Nb2SnO6 possesses a bandgap of 2.3 eV. What is the bandgap of Sn (white)? It has none, as it is a metal. The valence and conduction bands of MgSnN2 are separated by approximately 2.3 eV. V3Sn is metallic, so its bandgap is 0 eV. What is the bandgap of La2Au3Sn6? It has none, as it is a metal. Sr2SnSe3F2 is characterized by a bandgap of around 2.24 eV. SnS1.88Se0.12 is a semiconductor. Its bandgap is approximately 2.01 eV. K2Hg3Sn2S8 is a semiconductor whose bandgap is around 2.4 eV. Mn3SnC is a metal (Eg = 0 eV). The bandgap of CsSnCl3 is approximately 2.8 eV.